Ce₆Si₄S₁₇
Band gap: 2.56 eV

Ce₂SiS₅
Band gap: 2.34 eV

Ba₂Sb₂O₂S₃
Band gap: 2.78 eV

Ti₂SC
Band gap: 0 eV

SnS0.34Se1.66
Band gap: 1.41 eV

ZnSc₂S₄
Band gap: 2.1 eV

RbTaGeS₅
Band gap: 1.92 eV

KAgTeS₃
Band gap: 2.4 eV

CsCu₅S₃
Band gap: 1.41 eV

antimony sulfide iodide (SbSI)
Band gap: 1.84 eV